compound	value (experimental) [at.% Zn]
AlNi (Pm-3m, 613 K): Equilibrium solubility limit of Zn in B2 NiAl at 340 °C, approximate, as a percentage of all atoms (a phase-boundary composition, not an energy; the site Zn takes is not stated)	20
Mn3Sn (P63/mmc, polycrystal, 773 K): Solubility limit of Zn in Mn3Sn at 500 °C (approximate), as a share of all atoms. The dissolved Zn is reported to replace Mn, not Sn, so this is not a limit for Zn on the Sn site	17